The band-gap energy is 1.92 eV for Ba2Hf0.96Zr1.04S6, 0.49 eV for hafnium nickel tin (HfNiSn), 1.73 eV for HfS1.6Se0.4, 0 eV for Hf0.75Nb0.25, 1.0 eV for Ag₆HgSiSe₆, 0 eV for Hg₃Li, 0.9 eV for Tl₂Hg₃Te₄, 2.03 eV for Hg₂TeBr₃, 2.72 eV for Cs₂HgSn₃S₈ and 0.23 eV for Cd0.2995Hg0.7005Te.